formula	unit cell (measured)
NaV2O5 (C2)	12.09 Å³ per atom